The band gap is 1.51 eV for lithium zinc arsenide, 0 eV for LiMo₆S₈, 2.54 eV for Li₂EuGeS₄, 0 eV for LiGa₂Ir, 3.6 eV for lithium aluminum selenide and 3.6 eV for Li₄CdGe₂S₇.